Energy gap
- scandium(III) oxide: 6.0 eV
- Cs2NaScI6: 3.1 eV